The accepted value for the forbidden gap of CuI is 3.0 eV. The forbidden gap is 2.92 eV in Ce3I(SiS4)2, against 1.84 eV in BiOBr0.625I0.375. The forbidden gap in CdI2 amounts to approximately 3.5 eV. Pb5S2I6 (E_g = 1.8 eV) is a semiconductor. The forbidden gap of RhI3 is approximately 1.2 eV. How wide is the forbidden gap in Cs2SnI5.28Br0.72? It's about 1.29 eV. AsI3 has a wider forbidden gap (2.08 eV) than CrI3 (1.2 eV). BiI3 exhibits a forbidden gap of 1.7 eV.